Reported measurements

## SrVO3 (Pm-3m)
Measured results
unit cell: a = 3.84 Å, 11.3 Å³ per atom

## Na3LiMo2H12O14 (R3c)
Measured results
unit cell: a = 8.73 Å, c = 31.17 Å, 10.7 Å³ per atom

## Li2CO3 (C2/c)
Measured results
unit cell: 9.7 Å³ per atom

## NiTe2 (P-3m1, powder, 295 K)
Measured results
unit cell: a = 3.85 Å, c = 5.27 Å

## DyMg (Pm-3m, powder)
Measured results
unit cell: a = 3.76 Å

## W0.747Re0.253 (Im-3m)
Measured results
unit cell: a = 3.14 Å

## SiC (P3m1)
Measured results
unit cell: a = 3.08 Å, c = 90.65 Å, 10.3 Å³ per atom

## K6Na3AlSb4 (P63/mmc)
Measured results
unit cell: a = 10.17 Å, c = 10.53 Å, 33.7 Å³ per atom

## Rb4P21I (Cmcm)
Measured results
unit cell: a = 21.87 Å, b = 13.28 Å, c = 9.77 Å, 27.3 Å³ per atom

## TaReSi (Ima2, powder, orthorhombic TiFeSi type, 300 K)
Measured results
unit cell: a = 6.97 Å, b = 11.57 Å, c = 6.66 Å

## PuRh3 (Pm-3m, powder)
Measured results
unit cell: a = 4.04 Å

## LuN (Fm-3m, powder, 295 K)
Measured results
unit cell: a = 4.76 Å

## HfC0.982 (Fm-3m)
Measured results
unit cell: a = 4.64 Å

## BaCO3 (Pnma)
Measured results
unit cell: a = 6.43 Å, b = 5.32 Å, c = 8.91 Å, 15.2 Å³ per atom

## CeFeAsO (P4/nmm, tetragonal ZrCuSiAs-type (1111))
Measured results
unit cell: a = 4 Å, c = 8.65 Å

## Mn3AgN (Pm-3m, 295 K)
Measured results
unit cell: a = 4.02 Å

## Sr(GaIr)2 (Fddd)
Measured results
unit cell: a = 5.76 Å, b = 10.46 Å, c = 13.51 Å

## Ba2Cu(PO4)2 (C2/m)
Measured results
unit cell: a = 12.16 Å, b = 5.13 Å, c = 6.88 Å

## BSBr (P21/c)
Measured results
unit cell: 26.1 Å³ per atom

## SiS2 (I-42d)
Measured results
unit cell: a = 5.42 Å, c = 8.72 Å, 21.3 Å³ per atom

## H10C5N2O2 (P212121)
Measured results
unit cell: a = 6.42 Å, b = 6.89 Å, c = 15.63 Å, 9.1 Å³ per atom

## SmSF (P4/nmm)
Measured results
unit cell: a = 3.87 Å, c = 6.88 Å, 17.2 Å³ per atom

## Dy3Si3O10F (P21/c)
Measured results
unit cell: 12.4 Å³ per atom

## Pd0.42765Ag0.57235 (Fm-3m, film)
Measured results
unit cell: a = 4 Å

## Ca5P12Rh19 (P-62m)
Measured results
unit cell: a = 12.59 Å, c = 3.88 Å, 14.8 Å³ per atom

## BaLiBi (P63/mmc, 200 K)
Measured results
unit cell: a = 4.99 Å

## Tb4Ti(SeO)4 (C2/m, powder, 295 K)
Measured results
unit cell: a = 15.68 Å, c = 9.62 Å

## In0.9983Cd0.0017Se (R3m, 3-layer polytype)
Measured results
unit cell: a = 4 Å, c = 24.96 Å

## Ru0.98Co0.02Ge (P213, doped, B20 cubic, 293 K)
Measured results
unit cell: a = 4.83 Å

## H7C6NO2 (P21/c, 200 K)
Measured results
unit cell: 9.3 Å³ per atom

## Sr0.8La0.2FeO3 (Pm-3m)
Measured results
unit cell: a = 3.87 Å

## TlV4O10 (C2/m)
Measured results
unit cell: a = 11.61 Å, b = 3.69 Å, c = 9.63 Å